RbAgSe4 is a semiconductor with a band gap of around 1.58 eV. For Ba3Sc2Ag2Se2O5, E_g = 2.58 eV.